BaTiO3 is characterized by a gap of about 3.22 eV.

Si2Al4O4N4 has a wider gap (5.0 eV) than Mn2V2O7 (1.75 eV).

It takes 2.5 eV to lift an electron across the gap of Fe10Ti10O35.